Cd0.55Mg0.45O (Fm-3m, 300 nm) was studied experimentally, and its unit cell equals a = 4.534 Å.
C10H10Br4Cl2N2O2U (P-1, 293 K) was studied experimentally, and its unit cell equals 15.84 Å³ per atom.